Researchers measured Bi1.75Sb0.25S3 (Pnma) and found that its unit cell is a = 11.24 Å, b = 3.95 Å, c = 11.14 Å.